{"formula": "CaSi2 (P-3m1)", "source": "experimental", "unit cell": "a = 3.85 Å, c = 5.2 Å, 22.25 Å³ per atom"}
{"formula": "Bi1.6Sb0.4S3 (Pnma)", "source": "experimental", "unit cell": "b = 3.981 Å"}
{"formula": "Rb4U5Cl2O16 (P21/c, 296 K)", "source": "experimental", "unit cell": "18.68 Å³ per atom"}
{"formula": "Sm4In21Pd10 (C2/m)", "source": "experimental", "unit cell": "20.70 Å³ per atom"}
{"formula": "La2NiGa12 (P4/nbm, 298 K)", "source": "experimental", "unit cell": "a = 6.073 Å"}
{"formula": "ZnC2O6N4H8 (P-1, 293 K)", "source": "experimental", "unit cell": "9.72 Å³ per atom"}
{"formula": "EuOF (Pnma)", "source": "experimental", "unit cell": "a = 6.2 Å, b = 3.742 Å, c = 6.868 Å"}
{"formula": "PaH8N2F7 (P21/c, 100 K)", "source": "experimental", "unit cell": "9.22 Å³ per atom"}
{"formula": "Zr0.579Hf0.421SiO4 (I41/amd)", "source": "experimental", "unit cell": "c = 5.966 Å"}
{"formula": "BaP2H4O4 (Ccce, 296 K)", "source": "experimental", "unit cell": "a = 6.239 Å, b = 15.584 Å, c = 6.173 Å, 13.64 Å³ per atom"}
{"formula": "Nd2InGe2 (P4/mbm)", "source": "experimental", "unit cell": "a = 7.496 Å, c = 4.325 Å"}
{"formula": "C3H4O3 (P21, 150 K)", "source": "experimental", "unit cell": "8.22 Å³ per atom"}